Pb3Se2Br2 is known to have a gap of around 1.48 eV. The conduction band of CsPb2Br5 lies around 3.4 eV above its valence band. The gap of CsPbBr1.8Cl1.2 (2.53 eV) is narrower than that of NiBr2 (3.5 eV).